Cs3Bi0.4Sb1.6Br9 possesses a band gap of around 2.47 eV. With a band gap of approximately 1.28 eV, Ba2FeBiS5 is a semiconductor.